Going from K₂V₃O₈ to Cs₂NaVCl₆, the band gap rises from 0.5 eV to 2.64 eV. The band gap of VOCl is around 2.0 eV. The band gap of MoVC is 0 eV, as it is metallic. Another example is Ba₂V₂O₇, with a band gap of around 3.09 eV. For V₅O₉, the band gap is 0.2 eV. Going from DyV₂BiO₈ to Lu0.5Nd0.5VO4, the band gap rises from 2.66 eV to 3.65 eV. VO₂ and NaVO₃ have band gaps of 0.65 and 3.1 eV, respectively.